Bandgap
- CuLa3GeSe7: 2.0 eV
- Li2HgGeSe4: 2.27 eV
- Hf2Ge: 0 eV
- silver metagermanate: 1.8 eV